The band gap of Cu2WS4 (2.1 eV) is narrower than that of Cu0.675Ga0.62Ge0.365S2 (2.24 eV).